Take the bandgap of LaSeF (P4/nmm) to be 2.2 eV. LiEuPSe4 is a semiconductor whose bandgap is around 2.0 eV. YCuOSe is known to have a bandgap of 2.58 eV. The accepted value for the bandgap of antimony selenoiodide is about 1.7 eV. LuMo6Se8 has a bandgap of 0 eV. It is a metal. Consider K4Hf3Se14, which has a bandgap of approximately 2.02 eV. CsCe2CuSe4 is a semiconductor. Its bandgap is about 1.55 eV. The valence and conduction bands of Tl2Hg3Se4 are separated by about 1.57 eV. The bandgap of K2ZnSn2Se6 (1.71 eV) is narrower than that of calcium monoselenide (CaSe) (3.85 eV).